Task: give the experimental result for YB2C2 (P4/mbm, polycrystal).
Answer: Vickers hardness 4.2 GPa

Q: What Vickers hardness has been measured for SrNdCuS3 (Pnma, polycrystal)?
A: 3.1 GPa.

Q: What Vickers hardness has been measured for TiAl3 (I4/mmm, polycrystal, load 2.34 N)?
A: 5 GPa.

Task: give the experimental result for BaWO4 (I41/a, (100) face, load 0.49 N).
Answer: Vickers hardness 1.814 GPa

Q: What Vickers hardness has been measured for Hf4TaC5 (Fm-3m, 98.3% dense, load 98 N)?
A: 16.2 GPa.

Task: give the experimental result for Ag2Te (P21/c, load 0.98 N).
Answer: Vickers hardness 0.294 GPa

Task: give the experimental result for SrS (Fm-3m, polycrystal, load 0.196 N).
Answer: Vickers hardness 2.07 GPa

Q: What Vickers hardness has been measured for CoSbS (Pmn21)?
A: 7.8 GPa.

Task: give the experimental result for MnCo2Ge (Fm-3m).
Answer: Vickers hardness 7.3 GPa

Task: give the experimental result for Re3B (Cmcm).
Answer: Vickers hardness 16.6 GPa

Task: give the experimental result for Ag2Se0.9S0.1 (P212121, load 2.94 N).
Answer: Vickers hardness 0.505 GPa

Task: give the experimental result for Ag3Te2Au (I4132, load 0.098 N).
Answer: Vickers hardness 0.471 GPa

Task: give the experimental result for Tl3AsS3 (R3m, load 0.245 N).
Answer: Vickers hardness 0.45 GPa

Q: What Vickers hardness has been measured for Si3N4 (P31c, (0001) face, load 0.98 N)?
A: 28 GPa.

Q: What Vickers hardness has been measured for Re7B3 (P63mc, load 98.07 N)?
A: 14.1 GPa.

Q: What Vickers hardness has been measured for HfNbTi (Im-3m, load 2.94 N)?
A: 2.53 GPa.

Task: give the experimental result for Pt0.922Co0.078 (Fm-3m, load 9.81 N).
Answer: Vickers hardness 1.03 GPa

Q: What Vickers hardness has been measured for Ni0.598Cu0.398Al (Pm-3m, load 0.49 N)?
A: 4.87 GPa.

Task: give the experimental result for Pt0.025Mo0.975 (Im-3m, load 9.81 N, 300 K).
Answer: Vickers hardness 4.67 GPa

Q: What Vickers hardness has been measured for Cu1.10Pt0.83Pd0.14Bi0.97S2.96 (P212121, load 0.245 N)?
A: 0.474 GPa.

Task: give the experimental result for Ti2Al0.75Sn0.25C (P63/mmc, load 9.8 N).
Answer: Vickers hardness 3.92 GPa

Task: give the experimental result for Ta0.0023Mo0.9977 (Im-3m, load 9.81 N, 300 K).
Answer: Vickers hardness 1.72 GPa

Q: What Vickers hardness has been measured for Pt0.551Rh0.449 (Fm-3m)?
A: 1 GPa.

Q: What Vickers hardness has been measured for HfB2 (P6/mmm, load 0.29 N)?
A: 28.4 GPa.

Task: give the experimental result for B12Se (R-3m, polycrystal).
Answer: Vickers hardness 33 GPa

Q: What Vickers hardness has been measured for Fe2.96Mn0.04P (I-4, load 4.9 N)?
A: 9.8 GPa.

Q: What Vickers hardness has been measured for CuO (C2/c)?
A: 2.5 GPa.

Q: What Vickers hardness has been measured for Cr3C2 (Pnma, polycrystal, 99.84% dense)?
A: 20.3 GPa.

Task: give the experimental result for TaNbVMoW (Im-3m, load 4.9 N).
Answer: Vickers hardness 5.25 GPa

Task: give the experimental result for ScRh3B0.5C0.5 (Pm-3m).
Answer: Vickers hardness 7.4 GPa

Task: give the experimental result for NbAl3 (I4/mmm, polycrystal, load 0.49 N).
Answer: Vickers hardness 4.9 GPa

Task: give the experimental result for Ta2C (P-3m1, polycrystal, load 0.49 N).
Answer: Vickers hardness 9.81 GPa